SnI2(O3F)2 is a wide-gap material with a band gap of around 4.08 eV.

With a band gap of 9.0 eV, NiF2 is an insulator.

For K2EuSiSe5, the band gap is about 2.0 eV.

The band gap of EuAu5 is 0 eV, as it is metallic.

EuAuAs is metallic, so its band gap is 0 eV.

The band gap of Eu(CdP)2 is around 1.23 eV.

For EuFe2As2, the band gap is zero.

EuCdGeS4 has a wider band gap (2.5 eV) than Eu(CdSb)2 (0.52 eV).

Take the band gap of EuO to be 1.12 eV.